Take the gap of ScNbO4 to be approximately 4.8 eV. Sr2ScO3F exhibits a gap of 5.38 eV.